E_g(CoSb2) = 0.17 eV. The band gap in Co0.6Zn0.4Fe2O4 amounts to 1.32 eV. NiCo2S4 has a band gap of 0 eV. It is a metal. Co is a metal, with no band gap. CsPb2Cl1.77Br3.23 is a wide-gap material whose band gap is 3.91 eV. KCl is an insulator. Its band gap is about 8.5 eV. The band gap in Cs3Sb2Cl9 amounts to around 3.0 eV. For CsPbBr0.6Cl2.4, E_g = 2.79 eV. The band gap is 3.66 eV in Nd3WO6Cl3, against 3.2 eV in TlCl.